It takes 1.8 eV to lift an electron across the gap of Al0.08In1.92Se3.

Al₂O₃ (sapphire) (Eg = 9.0 eV) is an insulator.

The gap of LuAl₃ is 0 eV, as it is metallic.

Al0.8Ga0.2Sb is known to have a gap of 1.49 eV.

Cu₄Al₃ has no gap: it is a metal.

For Zr₃Al, the gap is zero.

URu₂Al₁₀ has no gap: it is a metal.

Consider Al₂₃O₂₇N₅, which has a gap of 6.2 eV.

The gap in Al0.66In1.34Se3 amounts to about 2.2 eV.

The conduction band of Al₂Ru lies 0.3 eV above its valence band.